CeRu3Si2 is a metal ($E_g$ = 0 eV).

Si3N4 is an insulator with a band gap of 5.05 eV.

Take the band gap of CaAlSiN3 to be about 4.91 eV.

What is the band gap of ZnLa2Se4? It is around 1.86 eV.

For CdTl2SnSe4, the band gap is 1.39 eV.

It takes 2.06 eV to lift an electron across the band gap of Cu3PS3Se.

Rb3AuP2Se8 possesses a band gap of around 2.22 eV.

AgPbBiSe3 is a narrow-gap material. Its band gap is 0.48 eV.

K4Hf3Se14 is a semiconductor whose band gap is approximately 2.02 eV.

Ag2BaGeSe4 ($E_g$ = 1.57 eV) is a semiconductor.